composition, source, Ce3+ emission energy [eV]
"LaOBr (P4/nmm, from the absorption and Stokes shift)", lab-measured, 3
"Be2La2O5 (C2/c, from the absorption and Stokes shift)", lab-measured, 2.8